YCoC has a band gap of 0 eV. It is a metal.

Take the band gap of CoP3 to be approximately 0.43 eV.

Co0.6Zn0.4Fe2O4 exhibits a band gap of about 1.32 eV.

The band gap of Co2Nb is 0 eV, as it is metallic.